KSmGeSe4 is known to have a bandgap of 2.2 eV. KTbSe4 is a semiconductor whose bandgap is around 1.65 eV.